Laboratory data

- C4H5N3O5 (P-1, 170 K): unit cell (experimental) a = 6.302 Å, b = 6.923 Å, c = 8.233 Å
- CuAl0.2Ga0.8Te2 (I-42d): unit cell (experimental) a = 5.984 Å, c = 11.976 Å
- Na2MgAlF7 (Imm2, 133 K): unit cell (experimental) a = 7.05 Å, b = 9.979 Å, c = 7.297 Å, 11.67 Å³ per atom
- Si3N3.71O0.22 (Fd-3m): unit cell (experimental) a = 7.737 Å
- CaSi (Cmcm): unit cell (experimental) a = 4.59 Å, b = 10.795 Å, c = 3.91 Å, 24.22 Å³ per atom
- K2MnV4O12 (P21/c): unit cell (experimental) 16.21 Å³ per atom
- Ca5P3O12F (P63/m): unit cell (experimental) a = 9.384 Å, c = 6.89 Å, 12.51 Å³ per atom
- NiH (Fm-3m, powder, 120 K): unit cell (experimental) a = 3.74 Å
- SmTeAs (Pnma, 293 K): unit cell (experimental) a = 7.618 Å, b = 4.082 Å, c = 9.991 Å, 25.89 Å³ per atom
- C16H22Br2I4N2Sn (P21/c, 293 K): unit cell (experimental) 14.43 Å³ per atom
- FeAsS (P-1): unit cell (experimental) 14.54 Å³ per atom
- Ba5Tm8Zn4O21 (I4/m): unit cell (experimental) a = 13.652 Å, c = 5.664 Å, 13.89 Å³ per atom